{"formula": "MgV2O6 (C2/m)", "source": "measured", "unit cell": "11.3 Å³ per atom"}
{"formula": "FePSe3 (R-3)", "source": "measured", "unit cell": "a = 6.27 Å"}
{"formula": "Zr0.75Ti0.25O2 (P42/nmc)", "source": "measured", "unit cell": "a = 3.57 Å, c = 5.2 Å"}
{"formula": "ZrAlCu2 (Fm-3m)", "source": "measured", "unit cell": "a = 6.22 Å"}
{"formula": "LiGaSi2O6 (C2/c)", "source": "measured", "unit cell": "10.2 Å³ per atom"}
{"formula": "Mg5.57Ni16Ge7.43 (Fm-3m, 293 K)", "source": "measured", "unit cell": "a = 11.5 Å"}
{"formula": "FeCuS2 (P-4m2)", "source": "measured", "unit cell": "a = 3.73 Å, c = 5.19 Å, 18.0 Å³ per atom"}
{"formula": "CeCuIn (P-62m)", "source": "measured", "unit cell": "a = 7.49 Å, c = 4.25 Å"}
{"formula": "NdB7ClO18 (P21/c, 100 K)", "source": "measured", "unit cell": "12.6 Å³ per atom"}
{"formula": "Ce2Zn17 (R-3m)", "source": "measured", "unit cell": "a = 9.09 Å, c = 13.28 Å"}
{"formula": "SnSe2 (P-3m1, powder, hexagonal layered)", "source": "measured", "unit cell": "a = 3.81 Å, c = 6.13 Å"}
{"formula": "Ge0.88Zr0.005Sb0.1Te (R3m, rhombohedral, hexagonal setting, 300 K)", "source": "measured", "unit cell": "a = 4.2 Å, c = 10.53 Å"}
{"formula": "Sb2.07As0.93S2 (C2/m)", "source": "measured", "unit cell": "a = 10.75 Å, b = 3.96 Å, c = 12.49 Å"}
{"formula": "Co10Ge3O16 (R-3m, 295 K)", "source": "measured", "unit cell": "a = 5.95 Å, c = 28.88 Å, 10.2 Å³ per atom"}
{"formula": "C2H3 (P-1, 140 K)", "source": "measured", "unit cell": "8.0 Å³ per atom"}
{"formula": "ZrP2(HO3)2 (P-3, powder)", "source": "measured", "unit cell": "a = 5.42 Å, c = 5.58 Å"}